Zinc monoselenide (ZnSe) exhibits a gap of about 2.7 eV. Zinc diarsenide possesses a gap of 0.92 eV. Take the gap of zinc monoarsenide (ZnAs) to be 0.9 eV. Cu1.95Zn1.1Sn0.96Se4 exhibits a gap of about 1.01 eV. Cu2ZnSn0.5Ge0.5S4 has a gap of 1.94 eV. The gap in CsZnDyTe₃ amounts to 2.12 eV.